Some typical values of the bandgap are 4.9 eV for RbSc(SeO3)2, 0 eV for scandium digermanide, 0 eV for Co2Sc, 6.0 eV for lanthanum scandium oxide, 0 eV for Al2Sc, 5.2 eV for CsSc(SeO3)2, 1.2 eV for Gd1.05Sc0.95Se3, 0 eV for Sc3CoC4, 2.24 eV for SrScCuS3 and 2.3 eV for CdSc2S4.